NdAl4Ge2Au is a metal (E_g = 0 eV). Au2Al has no band gap: it is a metal. Cs3AuP2Se8 has a 2.24 eV band gap. AuPb2 is a metal, with no band gap. YGeAu is a metallic conductor, and has no band gap. CaAuIn2 has a band gap of 0 eV. It is a metal.